MoAs2 is a metal, with no band gap. For In0.91Ga0.09As, the band gap is 0.47 eV. What is the band gap of CrAs? It has none, as it is a metal. For Mg3As2, Eg = 2.6 eV.